## Si (Fd-3m): Linear coefficient of the low-temperature indirect (X-band) gap of Si1-xGex in the Ge fraction x, i.e. the initial slope from pure Si (1.155 eV), in a quadratic fit whose x^2 term is +0.206 eV; negative means Ge narrows the gap
Lab-measured results
value: -0.43 eV per unit Ge fraction x